SnS0.8Se1.2 is a semiconductor whose gap is 1.53 eV.

Another example is platinous sulfide (PtS), with a gap of around 0.64 eV.

Silver gallium germanium sulfide (AgGaGeS4) possesses a gap of 2.8 eV.

E_g(La5Ti2AgS5O7) = 2.2 eV.

The accepted value for the gap of Tl3SbS3 is approximately 1.8 eV.

With a gap of 3.0 eV, manganese thiophosphate (MnPS3) is a semiconductor.